BaSiN2's band gap is approximately 4.1 eV. Ba2LaBiO6 exhibits a band gap of 1.6 eV. For Ba2Pt9B6, the band gap is zero. BaZr0.92Fe0.08O3 is a wide-gap material whose band gap is 3.2 eV. Ba2MgMoO6 is a semiconductor whose band gap is 2.7 eV. Ba5(BO3)3F ($E_g$ = 5.3 eV) is an insulator. BaNi2As2 is a metal, with no band gap. Barium yttrium tantalate is a wide-gap material. Its band gap is about 4.6 eV. For BaC6, the band gap is zero. The accepted value for the band gap of BaY2NiO5 is 2.3 eV.